The conduction band of Sn1.03Te lies around 0.21 eV above its valence band.

The accepted value for the forbidden gap of Na₄SnSe₄ is 2.17 eV.

What is the forbidden gap of Pb2.2Sn0.8O4? It is around 2.5 eV.

The forbidden gap in ZrSnS₃ amounts to 1.16 eV.

Pb0.97Sn0.03Se is characterized by a forbidden gap of 0.24 eV.

How wide is the forbidden gap in Ba₂SnS₅? It's about 2.38 eV.